| Compound | Eg (eV) |
|---|---|
| SrCo₂Al₉ | 0 |
| Sc₃CoC₄ | 0 |
| CoGeY | 0 |
| CoPS | 0.4 |